Cu2Ga2.4ZnS5.6 has a band gap of 2.3 eV. Hg₄BiS₂Cl₅ is known to have a band gap of about 2.52 eV.